Gap
- EuC4O4: 2.64 eV
- Ca2CdTeO6: 3.9 eV
- LiAg3(RuO3)2: 0.1 eV
- Cr2O3: 3.4 eV
- Ca2Sb2O2S3: 2.36 eV
- Bi4O5I2: 2.18 eV
- La2O2SO4: 5.3 eV
- YOF: 7.2 eV
- Ba2InO3F: 4.28 eV
- KCa2Nb3O10: 3.5 eV